## CdSe (F-43m): Frequency of the Cd-Se TO phonon (lowest of three TO modes) in zincblende Cd1-xZnxSe at x = 0.925
Experimental results
value: 193.5 cm-1

## FePSe3 (R-3, nanostructure, 4 layers, 4 K): Zero-field zone-centre antiferromagnetic magnon frequency of four-layer FePSe3 (zigzag order), with the coupling to phonons taken out; 2.2 cm-1 lower than the 115.4 cm-1 of a 96 nm flake
Experimental results
value: 113.2 cm-1

## BiIrSe (P213, 295 K): Highest totally symmetric (A, non-polar, S-dominated) Raman mode with all Se replaced by S (x = 1, isostructural IrBiS), at room temperature. An absolute wavenumber, not a shift from IrBiSe
Experimental results
value: 307.5 cm-1

## Ga2O3 (R-3c, film): Frequency of the upper A2u infrared TO phonon of corundum Ga2O3 with no Al; the reference for a series in which it rises as Al replaces Ga
Experimental results
value: 545 cm-1

## CdTe (F-43m, film, 300 K): Frequency of the ZnTe-like longitudinal optical (LO) phonon in Cd1-xZnxTe at x = 0.10; it rises with x towards 205.6 cm-1 in pure ZnTe
Experimental results
value: 177.5 cm-1

## ZnGeN2 (Pna21, film): Position (not a shift) of the lowest of three broad Raman peaks of ZnGeN2 with about 30% of Ge replaced by Sn; the breadth is attributed to cation-site disorder
Experimental results
value: 270 cm-1

## GaAs (P63mc, nanostructure): E1(LO) phonon frequency of a wurtzite GaAs nanowire at the largest uniaxial compression along c (compressive end of a c-axis strain range quoted as ±2%, basal plane expanding; not biaxial in-plane strain), up from 289.2 cm-1 unstrained. Room temperature
Experimental results
value: 292.2 cm-1

## SiO2 (P3121): Frequency of the strongest A1 Raman line of alpha-quartz with 95.6% of Si replaced by Ge, at room temperature; down from 463.6 cm-1 in pure SiO2
Experimental results
value: 442.6 cm-1